CaKFe₄As₄ has no band gap: it is a metal.

The band gap of K₃AgSn₃Se₈ is around 1.8 eV.

KInSn₂S₆ is a semiconductor with a band gap of 2.17 eV.

KInSnS₄ exhibits a band gap of about 2.3 eV.

The conduction band of K₂Sn₂S₈ lies 2.16 eV above its valence band.

KSb exhibits a band gap of 0.9 eV.

KYbSiS₄ is characterized by a band gap of 2.34 eV.

The accepted value for the band gap of K₃WO₃F₃ is 4.3 eV.

The band gap of KSnAs (0.65 eV) is narrower than that of K₇TaAs₄ (1.8 eV).